The valence and conduction bands of MnSe are separated by around 2.5 eV. Mn is metallic, so its gap is 0 eV. Mn4Si7 is characterized by a gap of around 0.6 eV. LuMnO3 is characterized by a gap of around 1.1 eV. AuMn has no gap: it is a metal. Mn3SnC is a metallic conductor, and has no gap.